The accepted value for the energy gap of KCdCO3F is approximately 5.11 eV.

LiYF4 is known to have an energy gap of 10.3 eV.

LiLuF4 is an insulator. Its energy gap is around 11.0 eV.

RbBe2BO3F2 is an insulator with an energy gap of 8.18 eV.